Table 1. Band gap of some solids
Material	$E_g$ (eV)
LaS0.254Se0.746F	2.28
AgFeSe₂	0.23
Tl₆SeI₄	1.86
Ag₂ZrF₂(SeO₃)₂	3.12
CsCuPSe₃	2.44
Hg₂GeSe₄	1.17